- AgBiSe0.8S0.6Te0.6 (Fm-3m, 295 K): unit cell (measured) a = 5.88 Å